BGGS has a 3.26 eV bandgap. With a bandgap of 2.2 eV, Cu2ZnSn0.1Ge0.9S4 is a semiconductor. Ca₃Ir₄Ge₄ has a bandgap of 0 eV. It is a metal. CoGeY has no bandgap: it is a metal.